Laboratory data

composition, source, resistivity [μΩ cm]
"Mn3PtN (Pm-3m, film, 5 nm, 295 K)", experimental, 109
"YFe2Ge2 (I4/mmm, 300 K)", experimental, 190
"V3AsN (Cmcm, polycrystal, 300 K)", experimental, 240
"EuNi1.64Sb2 (I4/mmm, in the basal plane, 300 K)", experimental, 90